Platinum has no forbidden gap: it is a metal. PrPt3Si is a metallic conductor, and has no forbidden gap. How wide is the forbidden gap in platinum diantimonide? It's 0.1 eV. CePtSi has no forbidden gap: it is a metal. What is the forbidden gap of PtTh? It has none, as it is a metal. Bi2Pt is a metal ($E_g$ = 0 eV).